Measured properties

Task: give the experimental result for GdNi0.72Bi1.91 (P4/nmm, 295 K).
Answer: unit cell a = 4.49 Å, c = 9.37 Å

Q: What unit cell has been measured for Ba1.88Ta15O32 (R-3)?
A: a = 7.79 Å, c = 35.48 Å.

Task: give the experimental result for CuFe1.8Co0.2Ge2 (Pmma, 295 K).
Answer: unit cell a = 4.98 Å, b = 3.96 Å, c = 6.78 Å

Q: What unit cell has been measured for Ni0.99Rh1.01 (Fm-3m)?
A: a = 3.67 Å.

Task: give the experimental result for C8H4N4O2Pb (C2221, 296 K).
Answer: unit cell a = 7.13 Å, b = 17.36 Å, c = 7.47 Å, 12.2 Å³ per atom

Task: give the experimental result for PBr7 (Pnma).
Answer: unit cell a = 9.35 Å, b = 7.94 Å, c = 14.69 Å, 34.1 Å³ per atom

Task: give the experimental result for C5H5O2 (P-1, 122 K).
Answer: unit cell 9.1 Å³ per atom

Task: give the experimental result for GdPd3 (Pm-3m).
Answer: unit cell a = 4.08 Å, 17.0 Å³ per atom

Task: give the experimental result for Ti4Pd (Im-3m).
Answer: unit cell a = 3.21 Å

Task: give the experimental result for Bi2Pt (Pa-3).
Answer: unit cell a = 6.7 Å

Q: What unit cell has been measured for CaSiPt (P213)?
A: a = 6.32 Å.

Q: What unit cell has been measured for YAl2.997Cr0.003B4O12 (R32, 300 K)?
A: c = 7.23 Å.